Measured properties

## TbCo2Zn20 (Fd-3m, powder, cubic CeCr2Al20 type, 10 K)
Measured results
unit cell: a = 14.036 Å

## SrFe0.95Cr0.05O2.75 (Pm-3m)
Measured results
unit cell: a = 3.88 Å

## H7C3SN3O4 (P21/c, 130 K)
Measured results
unit cell: 9.39 Å³ per atom

## V7O13 (P-1)
Measured results
unit cell: c = 11.115 Å

## NdCdAsO (P4/nmm)
Measured results
unit cell: c = 9.123 Å

## EuGe3Pt (I4mm, 293 K)
Measured results
unit cell: a = 4.463 Å, c = 10.062 Å, 20.05 Å³ per atom

## NdTeBrO3 (P4/nmm, 293 K)
Measured results
unit cell: a = 4.066 Å, c = 26.922 Å, 18.55 Å³ per atom

## VNbTaTiMoWRe (Im-3m)
Measured results
unit cell: a = 3.168 Å

## C3H7O3N2 (P21/c, 300 K)
Measured results
unit cell: 9.46 Å³ per atom

## Ca2N (R-3m, powder)
Measured results
unit cell: a = 3.624 Å, c = 19.1 Å

## CH6N3O4Re (P-1, 100 K)
Measured results
unit cell: a = 4.966 Å, b = 7.719 Å, c = 8.442 Å

## Sc6RuTe2 (P-62m, polycrystal, 295 K)
Measured results
unit cell: a = 7.719 Å

## V2HgO6 (Pbca, 293 K)
Measured results
unit cell: a = 4.937 Å, b = 14.456 Å, c = 5.897 Å, 11.69 Å³ per atom

## LaAu0.936Sb2 (P4/nmm)
Measured results
unit cell: a = 4.443 Å, c = 10.424 Å

## CdB4O7 (Pbca)
Measured results
unit cell: a = 8.21 Å, b = 8.7 Å, c = 14.18 Å, 10.55 Å³ per atom

## ZrNi3 (P63/mmc)
Measured results
unit cell: a = 5.309 Å, c = 4.303 Å

## SnH22Cl6O10 (P21/c)
Measured results
unit cell: 11.61 Å³ per atom

## Tl (P63/mmc, 5 K)
Measured results
unit cell: a = 3.438 Å, c = 5.478 Å, 28.04 Å³ per atom

## Sb2PbO6 (P-31m)
Measured results
unit cell: a = 5.298 Å, c = 5.375 Å, 14.52 Å³ per atom

## UFeSe3 (Cmcm, 297 K)
Measured results
unit cell: a = 3.946 Å, b = 12.214 Å, c = 9.121 Å

## Co3Sn0.8In1.2S2 (R-3m, 298 K)
Measured results
unit cell: a = 5.312 Å, c = 13.526 Å

## BeH8SO8 (I-4c2)
Measured results
unit cell: a = 7.999 Å, c = 10.705 Å, 9.51 Å³ per atom

## NaSr3RuO6 (R-3c)
Measured results
unit cell: a = 9.607 Å, c = 11.513 Å, 13.94 Å³ per atom

## Li6UO6 (R-3)
Measured results
unit cell: a = 8.381 Å, c = 7.383 Å

## NdMn2Si2 (I4/mmm)
Measured results
unit cell: a = 4.011 Å, c = 10.552 Å, 16.98 Å³ per atom

## Mg3H14S3N2O16 (Cmc21, 296 K)
Measured results
unit cell: a = 18.229 Å, b = 7.553 Å, c = 9.833 Å, 8.91 Å³ per atom

## Ho4O4Se3 (Cmcm, powder, 295 K)
Measured results
unit cell: a = 3.807 Å

## NaAgIn2GeS6 (Cc, 293 K)
Measured results
unit cell: b = 7.626 Å

## BaNi2As1.88P0.12 (I4/mmm, 295 K)
Measured results
unit cell: a = 4.135 Å, c = 11.642 Å

## Fe0.1Bi2Se3 (R-3m, doped, rhombohedral tetradymite, hexagonal setting, 300 K)
Measured results
unit cell: a = 4.14 Å, c = 28.656 Å

## KCu3S2 (C2/m)
Measured results
unit cell: 18.23 Å³ per atom

## Er5(SiSb)2 (Cmce)
Measured results
unit cell: a = 14.856 Å, b = 7.799 Å, c = 7.828 Å